BaSn5
Bandgap: 0 eV

Ba2ThS6
Bandgap: 2.46 eV

Ba3Zr2S7
Bandgap: 1.28 eV

Cu2BaGeSe4
Bandgap: 1.88 eV